| Compound | $E_g$ (eV) |
|---|---|
| Pb0.85Sn0.15Te | 0.11 |
| Li2CoSn3S8 | 1.36 |
| Cu2MgSn3S8 | 1.65 |
| Ca3Rh4Sn13 | 0 |